Table 6. Bandgap of some solids
Material	E_g (eV)
Ba₂BiInSe₅	1.4
CsCuPSe₃	2.44
MnGa₂Se₄	2.5
Cu1.93Zn0.98Si1.03Se4	2.22
HfS1.36Se0.64	1.66
KEuPSe₄	1.88